The band gap is 4.6 eV in Nd2O3, against 3.4 eV in NdHfO2N.